Laboratory data

ErZn5 (P63/mmc) | experimental | unit cell a = 8.85 Å, c = 9.18 Å, 17.3 Å³ per atom
LiP2H7C2O6 (C2/c, 293 K) | experimental | unit cell 9.8 Å³ per atom
Sc6OsTe2 (P-62m, polycrystal, 295 K) | experimental | unit cell c = 3.92 Å
Eu2PBr (R-3m) | experimental | unit cell a = 4.38 Å, c = 21.9 Å, 30.4 Å³ per atom
C2H3ON (P21/c, 120 K) | experimental | unit cell 8.2 Å³ per atom
CePd2P2 (I4/mmm, powder, ThCr2Si2-type tetragonal, 300 K) | experimental | unit cell a = 4.16 Å, c = 9.9 Å
Nd2Te4MoO14 (P-1, 293 K) | experimental | unit cell 15.8 Å³ per atom
BaNaNdGe3O9 (P212121) | experimental | unit cell a = 5.88 Å, b = 11.69 Å, c = 12.9 Å, 14.8 Å³ per atom
DyZnSi (P6/mmm) | experimental | unit cell c = 3.94 Å
Na0.7CoO2 (P63/mmc, hexagonal layered) | experimental | unit cell a = 2.82 Å, c = 10.92 Å
MgO (Fm-3m) | experimental | unit cell a = 4.21 Å, 9.3 Å³ per atom
LuVO3 (Pnma) | experimental | unit cell c = 5.22 Å
Ba4LuRu3O12 (R-3m, powder) | experimental | unit cell a = 5.83 Å, c = 28.89 Å
Cs3Zr7BCl20 (R-3c) | experimental | unit cell a = 12.77 Å, c = 34.65 Å, 26.3 Å³ per atom
NbFeF6 (P-1) | experimental | unit cell 14.5 Å³ per atom
NbS2 (P-3m1, film, 293 K) | experimental | unit cell a = 3.42 Å, c = 5.94 Å